FeGe is a metal, with no band gap. Fe2Ge2Yb is metallic, so its band gap is 0 eV. The accepted value for the band gap of In2Ge2O7 is about 4.43 eV. For CsSn0.66Ge0.34Br3, E_g = 1.9 eV. CuGe2P3 (E_g = 0.9 eV) is a semiconductor. LuGe2 is metallic, so its band gap is 0 eV.